The gap of Cu₃YSe₃ (0.88 eV) is narrower than that of AgYSiS₄ (3.18 eV). Y6Ge2.5S14 is known to have a gap of about 1.71 eV. The gap of Rh₅Y is 0 eV, as it is metallic. Yttrium(III) sulfide has a 2.58 eV gap. YCo₉Si₄ has no gap: it is a metal.